For Mn5Si3, the bandgap is zero. Zinc silicon diarsenide (ZnSiAs2) (E_g = 1.7 eV) is a semiconductor. Another example is RuSi0.5Ge0.5, with a bandgap of 0.2 eV. Dicobalt silicide is a metal (E_g = 0 eV). Silicon dioxide's bandgap is around 9.0 eV. LaRu2Si2 has no bandgap: it is a metal. The accepted value for the bandgap of Cu2BaSiSe4 is about 2.62 eV. Ditantalum silicide is a metal, with no bandgap. YFe2SiC is a metal (E_g = 0 eV). What is the bandgap of dizirconium silicide (Zr2Si)? It has none, as it is a metal.